For Pr5Si3, the bandgap is zero. CaSiN2 (orthorhombic) ($E_g$ = 4.16 eV) is a wide-gap material. The valence and conduction bands of SiHO0.14 are separated by 2.47 eV. CeCoSi3 is a metal ($E_g$ = 0 eV). For titanium disilicide, the bandgap is zero. CuBaSiTe3 is a semiconductor whose bandgap is 1.65 eV. What is the bandgap of tristrontium magnesium disilicate? It is 5.96 eV. Another example is zinc orthosilicate, with a bandgap of 5.4 eV. Consider AgYSiS4, which has a bandgap of approximately 3.18 eV. The bandgap of silicon(IV) selenide is about 2.4 eV.